[lab-measured] Zr0.89Ti1.11O4 (Pbcn, 98.2% dense): nanoindentation hardness = 10.8 GPa
[lab-measured] Nb6.4Co6.6 (R-3m): nanoindentation hardness = 12.6 GPa